As3W2 has no band gap: it is a metal.

Ga0.5In0.5As's band gap is 0.72 eV.